Bandgap
- YCuTe2: 0.6 eV
- Cu0.88Ga0.815Ge0.17S2: 2.15 eV